indium(III) telluride (In₂Te₃)
Band-gap energy: 1.0 eV

strontium indate
Band-gap energy: 3.6 eV

SmInO₃
Band-gap energy: 4.12 eV

In₂FeS₄
Band-gap energy: 1.38 eV